Experimental results

In the laboratory, NiH4C6N2Cl2 (Pnma, 298 K) shows a unit cell of a = 15.9 Å, b = 3.53 Å, c = 14.08 Å, 13.2 Å³ per atom.
According to lab measurements, Sr2Co3S2O3 (Pbam, orthorhombic Pbam, new structure type, 300 K) has a unit cell of a = 7.5 Å, b = 9.8 Å, c = 3.99 Å.
In the laboratory, Pb3O2Cl0.81Br1.19 (Pnma) shows a unit cell of a = 11.98 Å, b = 5.85 Å, c = 9.73 Å.
In the laboratory, SiH8C6N4F6 (Cmmm, 293 K) shows a unit cell of a = 6.54 Å, b = 10.74 Å, c = 6.74 Å, 9.5 Å³ per atom.
According to lab measurements, La4P9Rh8 (Cmcm, 293 K) has a unit cell of a = 13.03 Å, b = 18.93 Å, c = 5.77 Å, 16.9 Å³ per atom.
According to lab measurements, C18H12AuS12 (P-1, 300 K) has a unit cell of 13.1 Å³ per atom.
According to lab measurements, BNO2F4 (P21/c, 100 K) has a unit cell of 12.4 Å³ per atom.
According to lab measurements, Rb4Cu5Cl9 (Pc) has a unit cell of 26.2 Å³ per atom.
In the laboratory, Sm3Pt4Ge6 (Pnma, polycrystal) shows a unit cell of a = 25.99 Å, b = 4.36 Å, c = 8.76 Å.
According to lab measurements, Na5LaW4O16 (I41/a, 300 K) has a unit cell of a = 11.63 Å, c = 11.54 Å, 15.0 Å³ per atom.
In the laboratory, SrGa2S4 (Fddd, orthorhombic layered, Fddd setting, 293 K) shows a unit cell of a = 12.22 Å, b = 20.5 Å, c = 20.84 Å.
In the laboratory, C6H9ON3S (P21/c, 293 K) shows a unit cell of 9.9 Å³ per atom.
According to lab measurements, KGaCl4 (P21/c, 297 K) has a unit cell of 29.2 Å³ per atom.
According to lab measurements, Cs5In3As4 (P21/c, 293 K) has a unit cell of 35.0 Å³ per atom.
According to lab measurements, CeMn2Si2 (I4/mmm, powder, ThCr2Si2-type tetragonal, 4 K) has a unit cell of a = 3.97 Å, c = 10.44 Å.
According to lab measurements, BaN2 (C2/c, powder) has a unit cell of a = 7.17 Å, b = 4.39 Å, c = 7.24 Å.
In the laboratory, Zn8Ag5 (I-43m) shows a unit cell of a = 9.33 Å, 15.6 Å³ per atom.
According to lab measurements, C6H9O4N (P212121, 190 K) has a unit cell of a = 5.96 Å, b = 10.59 Å, c = 10.71 Å, 8.5 Å³ per atom.
According to lab measurements, Sc(FeGe)6 (P6/mmm, powder, 2 K) has a unit cell of a = 5.04 Å, c = 8.04 Å.
According to lab measurements, TbAgZnP2 (P-3m1) has a unit cell of a = 4.11 Å, c = 6.66 Å.
In the laboratory, La0.375Li0.375Sr0.25TiO3 (Pm-3m) shows a unit cell of a = 3.89 Å.
In the laboratory, LiCdFeF6 (P-31c, powder) shows a unit cell of a = 5.11 Å, c = 9.53 Å.
In the laboratory, SmNi4Ga (P6/mmm, powder, hexagonal CaCu5 type, 300 K) shows a unit cell of a = 4.96 Å, c = 4.05 Å.
According to lab measurements, SnPbSe2 (Fm-3m, 50 nm, 8.3 K) has a unit cell of a = 6.04 Å.